E_g(KV3O8) = 1.91 eV. It takes about 1.89 eV to lift an electron across the band gap of K2SnAs2S6.